The band gap is 3.5 eV for potassium calcium niobate (KCa₂Nb₃O₁₀), 0 eV for NbRe, 0 eV for NbNi₂Ga, 2.06 eV for strontium iron niobate, 2.3 eV for Nb₂SnO₆ and 4.73 eV for europium orthoniobate (EuNbO₄).